E_g(copper indium ditelluride) = 0.95 eV. Consider Ba₂GdInSe₅, which has a band gap of 2.24 eV. For SrIr₄In₂Ge₄, the band gap is approximately 0.25 eV. Consider Ca₂InSbO₆, which has a band gap of approximately 4.5 eV.